Table 4. Energy gap of some solids
Material	Eg (eV)
LiBaF3	9.8
Ba2ZnCu2(SeO)2	2.22
BaGa2SiS6	3.75
Cu2BaGeS4	2.49
BaSrInO3F	4.08
Ba2MgMoO6	2.7
CsBa2SnS4Cl	2.6
Ba4SiSb2Se11	1.43
Ba3GeO	0.58
Ba(CuSe)2	1.63